For CsAgSe₄, Eg = 1.63 eV. With a band gap of 3.2 eV, silver(I) chloride is a wide-gap material. Cs₂AgBr₂I is a wide-gap material. Its band gap is approximately 3.53 eV. What is the band gap of Ag₇PbP₃S₁₂? It is approximately 2.09 eV. Ag₂ZnSiS₄ is characterized by a band gap of around 3.28 eV. Silver niobium oxide (AgNbO₃) has a 2.8 eV band gap.